Table 1. Bandgap of some solids
Material	$E_g$ (eV)
TiSiRu2	0.24
Ti2SC	0
Y0.667Cu3Ti4O12	1.8
Ti0.625Mo0.375	0
TiN	0
TiSe2	0.08